Researchers measured Ca3Si4Ir4 (I-43m) and found that its unit cell is a = 7.417 Å, 18.55 Å³ per atom.
Researchers measured Li2PdO3 (C2/m, powder) and found that its unit cell is a = 5.121 Å, b = 8.844 Å, c = 5.109 Å.